ZnH14C6N2Cl2O2 (P-1, 150 K) | lab-measured | unit cell 11.14 Å³ per atom
MnH12C6N4Cl2O2 (P21/c, 100 K) | lab-measured | unit cell 10.96 Å³ per atom
La2In8Rh (P4/mmm, 293 K) | lab-measured | unit cell a = 4.698 Å, c = 12.344 Å, 24.77 Å³ per atom
RbHSeO4 (P1) | lab-measured | unit cell 16.14 Å³ per atom
OsPt3 (Fm-3m) | lab-measured | unit cell a = 3.902 Å
TiO2 (P42/mnm, 300 K) | lab-measured | unit cell a = 4.592 Å, c = 2.957 Å, 10.39 Å³ per atom
SmOBr (P4/nmm, powder) | lab-measured | unit cell c = 7.914 Å
NaZnP2HO7 (P-1) | lab-measured | unit cell 10.75 Å³ per atom